Na2Cr3As3 has no bandgap: it is a metal.

Going from NaZrCuS3 to Na2Nb4O11, the bandgap rises from 1.4 eV to 3.6 eV.

Bi0.5Na0.5TiO3 (E_g = 3.3 eV) is a wide-gap material.